Values from experiment

In the laboratory, GaMo4Se8 (Imm2, 35 K) shows a unit cell of a = 7.157 Å, b = 7.218 Å, c = 10.166 Å, 20.20 Å³ per atom.
In the laboratory, KRuF6 (R-3, powder) shows a unit cell of c = 7.41 Å.
According to lab measurements, RbNaO (P4/nmm) has a unit cell of a = 4.093 Å, c = 6.531 Å.
According to lab measurements, CuSeO3 (Pnma, powder, 295 K) has a unit cell of a = 5.964 Å, b = 7.32 Å, c = 5.279 Å.
According to lab measurements, PbGeTeO6 (P312, powder, trigonal layered, ordered Ge/Te octahedra) has a unit cell of a = 5.088 Å, c = 5.448 Å.
In the laboratory, Rb2SeCl6 (Fm-3m) shows a unit cell of a = 9.978 Å, 27.59 Å³ per atom.
In the laboratory, B3H4 (Pna21) shows a unit cell of a = 10.686 Å, b = 8.686 Å, c = 11.351 Å, 9.41 Å³ per atom.
In the laboratory, Mn23C6 (Fm-3m, 298 K) shows a unit cell of a = 10.595 Å, 10.25 Å³ per atom.
According to lab measurements, Sm3GaFeS7 (P63, 293 K) has a unit cell of a = 9.788 Å, c = 6.099 Å.
According to lab measurements, C5H8AgBrN2 (C2/m, 293 K) has a unit cell of 11.50 Å³ per atom.
In the laboratory, HoBi (Fm-3m, 6 K) shows a unit cell of a = 6.21 Å.
In the laboratory, H2C3N (P21/c, 180 K) shows a unit cell of 11.39 Å³ per atom.
According to lab measurements, FeTe0.97Se0.03 (P4/nmm) has a unit cell of a = 3.826 Å, c = 6.275 Å.
In the laboratory, CaNb2O6 (Pbcn) shows a unit cell of a = 14.926 Å, b = 5.752 Å, c = 5.204 Å, 12.41 Å³ per atom.
In the laboratory, Co3ZnV8O16 (Fd-3m) shows a unit cell of a = 8.39 Å.
According to lab measurements, Ta4Ni2C (Fd-3m, powder) has a unit cell of a = 11.61 Å.
According to lab measurements, C8H12N8O5 (P-1, 200 K) has a unit cell of 8.94 Å³ per atom.
In the laboratory, La2Co2Se2O3 (I4/mmm, powder) shows a unit cell of a = 4.072 Å.
In the laboratory, CaZrN2 (Fm-3m, powder, cation-disordered rocksalt) shows a unit cell of a = 4.749 Å.
According to lab measurements, Ti2.544Al1.376Ni0.08 (P63/mmc) has a unit cell of a = 5.783 Å, c = 4.652 Å.
In the laboratory, MgH2C2O4 (P21/c, 250 K) shows a unit cell of 15.20 Å³ per atom.
According to lab measurements, NdTa7O19 (P-6c2, powder, 293 K) has a unit cell of a = 6.223 Å, c = 19.936 Å.
According to lab measurements, CuC6ON2H6I (P21/c, 173 K) has a unit cell of 12.84 Å³ per atom.
According to lab measurements, EuGeS3 (P-1) has a unit cell of c = 11.76 Å.